The bandgap is 2.24 eV for Mn0.5Cd0.5S, 2.42 eV for Li2CoSnS4, 0 eV for CaMo6S8, 1.3 eV for CeYbS3, 2.5 eV for CdDy2S4, 1.59 eV for copper manganese tin sulfide (Cu2MnSnS4), 0.41 eV for lead monosulfide (PbS), 4.1 eV for K2BaP2S6, 2.35 eV for Rb6Ta4S25 and 1.28 eV for Ge2SeS.